The band gap of Sr₂SnS₅ (2.38 eV) is narrower than that of Sr₃Sc₂Cu₂S₂O₅ (3.14 eV).

For Sr₂ScO₃F, the band gap is 5.38 eV.

It takes approximately 1.45 eV to lift an electron across the band gap of Sr0.25Pb1.75GeSe4.